Bandgap
- MnTe: 1.3 eV
- In2Te3: 1.0 eV
- ZnIn2Te4: 1.4 eV
- Sr2Ni0.2Zn0.8TeO6: 4.05 eV
- Co2Ge3Te3: 0.77 eV
- Cd0.95Be0.05Te: 1.64 eV
- PbTe0.45Se0.35S0.2: 0.34 eV
- Zn3Pb3TeP2O14: 4.9 eV
- Pr2TeO6: 3.7 eV
- SmTe: 0.63 eV